| Crystal | Eg (eV) |
|---|---|
| Mn₃AlN | 0 |
| TbMn₂O₅ | 1.4 |
| copper manganese tin selenide (Cu₂MnSnSe₄) | 0.88 |
| Cs₄MnSb₂Cl₁₂ | 2.98 |
| KMnCuTe₂ | 0.95 |
| Rb₂MnP₂Se₆ | 2.41 |
| dimanganese trioxide (Mn₂O₃) | 0.45 |
| Li₂MnSnSe₄ | 2.03 |
| trimanganese tellurate (Mn₃TeO₆) | 2.6 |
| MnHg | 0 |